Table 3. Band gap of some solids
Material	E_g (eV)
Ag₂Ta₄O₁₁	3.9
Ag₅P(S₂Cl)₂	2.71